How wide is the bandgap in Tl₂Ge₂S₅? It's about 2.6 eV. What is the bandgap of Tl₄Sn₅S₁₂? It is about 1.51 eV. How wide is the bandgap in Tl₂SnHgSe₄? It's 1.26 eV. The bandgap in Tl₂Sn(AsSe₃)₂ amounts to 1.08 eV.